The band gap in SrS amounts to 4.1 eV. Cu2ZnSnS1.84Se2.16 has a band gap of 1.27 eV. CdAlInS₄'s band gap is around 3.2 eV. The conduction band of AgLaSiS₄ (P21/c) lies around 3.33 eV above its valence band. For GeS₂, Eg = 3.4 eV. Y₄GaSbS₉'s band gap is approximately 2.06 eV. The accepted value for the band gap of NiS is 0.15 eV. Lu₂S₃'s band gap is around 3.18 eV. What is the band gap of LaS1.86Se0.14? It is 2.5 eV. ThSO is a semiconductor whose band gap is 2.22 eV.